Experiments find that LuNi0.94Co0.06Sb (F-43m, 295 K) has a transverse speed of sound of 2.585 km/s.